The gap is 1.41 eV in Cu2.10Zn1.02Ge0.77Si0.20Se4, against 1.34 eV in Cu0.8Ag0.2In5S8.